| Crystal | $E_g$ (eV) |
|---|---|
| Mo₃C₂ | 0 |
| Ca₅C₆₀ | 0 |
| calcium disilicide (CaSi₂) | 0 |
| CaNi₂ | 0 |
| calcium stannate (CaSnO₃) | 4.4 |
| calcium pyroantimonate (Ca₂Sb₂O₇) | 4.02 |
| Ca(ZnSb)₂ | 0.26 |
| Ca₂NiOsO₆ | 0.33 |
| rubidium calcium trifluoride (RbCaF₃) | 10.9 |
| CaRbFe₄As₄ | 0 |